{"formula": "Zn0.99Na0.01O (P63mc, film, optical transmission)", "source": "measured", "band gap [eV]": 3.23}
{"formula": "RuSb2 (Pnnm, reflectivity with Kramers-Kronig analysis, along c, 10 K)", "source": "measured", "band gap [eV]": 0.26}
{"formula": "Zn(CoO2)2 (Fd-3m, film, x-ray photoemission and absorption with optical spectroscopy)", "source": "measured", "band gap [eV]": 1.3}
{"formula": "LaCoO3 (R-3c, rhombohedral distorted perovskite)", "source": "measured", "band gap [eV]": 0.6}
{"formula": "TiO2 (P42/mnm, powder, rutile, UV-vis diffuse reflectance)", "source": "measured", "band gap [eV]": 3.0}
{"formula": "CsGaS3 (P21/c, powder, optical absorption edge)", "source": "measured", "band gap [eV]": 2.78}
{"formula": "CoCr2O4 (Fd-3m, optical conductivity onset from reflectivity, 10 K)", "source": "measured", "band gap [eV]": 2.5}
{"formula": "Li2ZrTeO6 (R3)", "source": "measured", "band gap [eV]": 4.08}